Values from experiment

Cs2KMnF6 (Fm-3m) by measurement -> unit cell a = 9.07 Å
C21H22OS2 (P-1, 113 K) by measurement -> unit cell 9.4 Å³ per atom
CeFe4Sb12 (Im-3) by measurement -> unit cell a = 9.13 Å
GeV4S8 (F-43m, 300 K) by measurement -> unit cell a = 9.65 Å
PrSiRu (P4/nmm) by measurement -> unit cell a = 4.19 Å, c = 6.88 Å, 20.2 Å³ per atom
IrSbS (P213) by measurement -> unit cell a = 6.03 Å
C4O4N2SBr2 (C2/c, 296 K) by measurement -> unit cell 17.3 Å³ per atom
PdPbO2 (Imma, powder) by measurement -> unit cell b = 9.46 Å